Gd2FeSbO7 is a semiconductor whose bandgap is around 2.15 eV. Iron oxychloride has a wider bandgap (1.9 eV) than copper(I) ferrite (1.5 eV). Fe1.4Ga0.6O3 has a 2.46 eV bandgap.